OsNb is a metallic conductor, and has no bandgap. How wide is the bandgap in Nb8Cu2O21? It's around 1.65 eV. SmNbO4 is a wide-gap material with a bandgap of approximately 4.95 eV. The accepted value for the bandgap of LiNbO3 is 4.0 eV. The bandgap of Hf0.75Nb0.25 is 0 eV, as it is metallic. What is the bandgap of Al3Nb? It has none, as it is a metal.